For calcium ferrite (CaFe₂O₄), E_g = 1.9 eV. Consider calcium selenide (CaSe), which has a band gap of about 3.85 eV. The conduction band of calcium diiodide (CaI₂) lies about 6.0 eV above its valence band. Calcia (CaO) is an insulator with a band gap of approximately 7.0 eV. Take the band gap of calcium nitride to be approximately 1.55 eV. Ca₄Al₂O₆Fe₂As₂ has a band gap of 0 eV. It is a metal. What is the band gap of calcium (Ca)? It has none, as it is a metal. CaIrSi₃ has no band gap: it is a metal. What is the band gap of rubidium calcium trifluoride (RbCaF₃)? It is approximately 10.9 eV. E_g(Ca₂Si₅N₈) = 4.96 eV.